For AuGa2, the band gap is zero. Ga0.5In0.5As and AgGaS2 have band gaps of 0.72 and 2.7 eV, respectively. With a band gap of 1.13 eV, CuGa0.25In0.75Se2 is a semiconductor. For LiGa2Rh, the band gap is zero. Ga has no band gap: it is a metal. Another example is Al0.8Ga0.2Sb, with a band gap of 1.49 eV. Going from ZnGa2Te4 to GaTaO4, the band gap rises from 1.35 eV to 4.61 eV. AgGaSiSe4 possesses a band gap of approximately 2.63 eV.